Band gap
- Mo6S3Br6: 1.64 eV
- InSbMoO6: 2.9 eV
- MoAl2: 0 eV
- Mo2NiB2: 0 eV
- Bi2MoO6: 2.7 eV
- Ca0.95Mn0.05MoO4: 3.76 eV